The conduction band of Th3P4 lies 0.43 eV above its valence band. NbTe4 is a metal, with no band gap. It takes about 0.5 eV to lift an electron across the band gap of Ge2Sb2Te5. Ba3GeTeS4 has a 2.5 eV band gap. The band gap of Sr2ZnTeO6 is approximately 4.14 eV. Ag8GeTe6 has a band gap of approximately 0.43 eV. Pr2TeO6 is characterized by a band gap of around 3.7 eV. Pd5Te is a metal, with no band gap. The band gap of ZnCd4Te5 is 1.64 eV. FeSb2Te has a 0.27 eV band gap.